The forbidden gap of K2Ag2SnSe4 is about 1.8 eV. It takes 0.5 eV to lift an electron across the forbidden gap of AgCrSe2.